Table 4. Energy gap of some solids
Material	Eg (eV)
CsCuZrS3	1.42
UCuSn	0
CuAl	0
ScCuS2	2.05
CuSeTe	0
CuAlSe2	2.67